Take the bandgap of In0.93Ga0.07As to be around 0.48 eV. For CoGa₂O₄, $E_g$ = 3.55 eV. GaHf₂ is metallic, so its bandgap is 0 eV. Consider Li0.95Zn0.05Ge1.95Ga0.05N3, which has a bandgap of approximately 3.81 eV. CuGaSe₂ ($E_g$ = 1.68 eV) is a semiconductor. Ga2Se1.2Te1.8 is characterized by a bandgap of about 1.3 eV. EuGa₂Te₄ possesses a bandgap of about 1.1 eV. Consider Al0.25Ga0.25In0.5P, which has a bandgap of about 2.25 eV. Another example is BaGa₂SiSe₆, with a bandgap of 2.88 eV. Another example is TlGaSnSe₄, with a bandgap of around 1.95 eV.